Ag₂MnSnS₄ has a band gap of around 2.0 eV.

Ag₂SO₄ has a 3.86 eV band gap.

Ag₂BaGeS₄ is a semiconductor. Its band gap is approximately 2.12 eV.

What is the band gap of CdAg? It has none, as it is a metal.